The conduction band of sodium fluoride lies 11.5 eV above its valence band. Sr2ScO3F (E_g = 5.38 eV) is an insulator. Another example is gallium trifluoride, with a bandgap of 9.8 eV. Ba2SnSe3F2 exhibits a bandgap of 2.49 eV. Lithium strontium hexafluoroaluminate (LiSrAlF6) possesses a bandgap of approximately 10.4 eV. Sn3PO5F exhibits a bandgap of approximately 3.62 eV.